Take the band gap of NbS3 (P21/m) to be 0.38 eV.

For LiNb0.75Ta0.25O3, the band gap is approximately 4.1 eV.